| Crystal | Eg (eV) |
|---|---|
| Tl4CdI6 | 2.8 |
| Cd4P2Cl3 | 2.21 |
| CdCl2 | 6.4 |
| LaCd3P3 | 0.73 |
| Cs2Cd3Te4 | 2.45 |
| CsCdInTe3 | 1.78 |